Table 2. Band gap of some solids
Material	Eg (eV)
palladium monoantimonide (PdSb)	0
Pb3Sb8S15	1.6
Ce3Pt3Sb4	0.08
Cs3Sb0.48Bi1.52Cl9	2.88
K6Sb12O18(SbS3)2	2.25
Cs3(Sb0.43Bi0.57)2Br9	2.11